The band gap is 2.2 eV for Fe₂TiO₅, 1.31 eV for ZnFe₄CoO₈, 0 eV for FeTi, 0 eV for FeNb₄Se₈, 0 eV for PrFe₄P₁₂ and 0 eV for YFe₂SiC.